| Material | Gap (eV) |
|---|---|
| CeIrSn | 0 |
| CeBRh₃ | 0 |